Ba2InO3F
Band gap: 4.28 eV

Ti2InN
Band gap: 0 eV

Al0.28In1.72Se3
Band gap: 2.0 eV

Pd2HfIn
Band gap: 0 eV

In2Se3 (R3m)
Band gap: 1.35 eV

CdIn2Se2S2
Band gap: 1.95 eV

Na0.75Cu0.25In5S8
Band gap: 1.85 eV

CuIn3Se5
Band gap: 1.21 eV

InSb
Band gap: 0.17 eV

CuGa0.95In0.05Se2
Band gap: 1.65 eV